Another example is La₄Ge₃S₆O₆, with a band gap of approximately 3.67 eV.

The valence and conduction bands of KYGeS₄ are separated by 3.15 eV.

Cr₂Ge₂Te₆ is a semiconductor with a band gap of 0.6 eV.

EuGePt is metallic, so its band gap is 0 eV.